Consider CsBa2SnS4Cl, which has a bandgap of 2.6 eV. TlSn2I5 has a wider bandgap (2.14 eV) than TiSnO3 (1.82 eV). In3Sn has no bandgap: it is a metal.